Laboratory data

composition & method & value [× 10⁻¹¹ per Pa] \\
\hline
SiC (F-43m, film, 295 K): piezoresistance coefficient π11 (relative change of the resistivity along [100] per unit of tensile stress along [100]; positive means that it rises) of a p-type single-crystal 3C-SiC film on Si(100), at room temperature & experiment & 1.5 \\